The band gap of KC8 is 0 eV, as it is metallic.

What is the band gap of Cr7C3? It has none, as it is a metal.

CeRh3C has no band gap: it is a metal.

WC is a metal, with no band gap.

The band gap of Y2C is 0 eV, as it is metallic.

Li2CO3 is characterized by a band gap of 7.5 eV.

Ti3SiC2 is a metallic conductor, and has no band gap.

VC0.5 is metallic, so its band gap is 0 eV.

Cu(NCS)2 is a semiconductor whose band gap is 1.3 eV.

LuC2 has no band gap: it is a metal.